[lab-measured] LaFeGe3 (I4mm, powder): unit cell = a = 4.37 Å, c = 9.98 Å
[lab-measured] C2H4ON2 (P-1, 100 K): unit cell = 8.9 Å³ per atom
[lab-measured] LiSm2IrO6 (P21/c): unit cell = 11.8 Å³ per atom
[lab-measured] C8H9N (P-1, 300 K): unit cell = 9.2 Å³ per atom
[lab-measured] CoF2 (P42/mnm): unit cell = a = 4.7 Å, c = 3.18 Å, 11.7 Å³ per atom
[lab-measured] NaH4AuBr4O2 (Pnma, 293 K): unit cell = a = 13.32 Å, b = 7.25 Å, c = 9.42 Å, 19.0 Å³ per atom
[lab-measured] Rh0.66Pt0.33 (Fm-3m, fcc solid solution, 300 K): unit cell = a = 3.85 Å
[lab-measured] Tm2O2S (P-3m1, powder): unit cell = a = 3.74 Å
[lab-measured] CsB9O14 (P2221): unit cell = a = 8.75 Å, b = 8.81 Å, c = 15.79 Å, 12.7 Å³ per atom
[lab-measured] U2CuAs2H16O20 (P4/n): unit cell = a = 7.11 Å, c = 17.42 Å, 10.7 Å³ per atom
[lab-measured] Gd3Ni (Pnma): unit cell = a = 6.95 Å, b = 9.68 Å, c = 6.36 Å, 26.7 Å³ per atom
[lab-measured] GaH12C4NCl4 (Pbcm, 100 K): unit cell = a = 6.28 Å, b = 12.81 Å, c = 14.04 Å, 12.8 Å³ per atom
[lab-measured] DyInCu2 (Fm-3m): unit cell = a = 6.59 Å, 17.9 Å³ per atom
[lab-measured] Cd1.01Ag2.99 (Fm-3m, 303 K): unit cell = a = 4.14 Å
[lab-measured] KTaTeO6 (Fd-3m): unit cell = a = 10.24 Å
[lab-measured] CuCr1.2Sn0.8S4 (Fd-3m, 96.93% dense, 300 K): unit cell = a = 10.13 Å